Table 4. Forbidden gap of some solids
Material	E_g (eV)
ZrSnS3	1.16
Na8Sn2(Ge2S6)2	2.06